Rb₃AuP₂Se₈ has a 2.22 eV band gap.

AlAu₄ is a metal ($E_g$ = 0 eV).

Another example is B₁₂As₂, with a band gap of 3.47 eV.

For AsRh, the band gap is zero.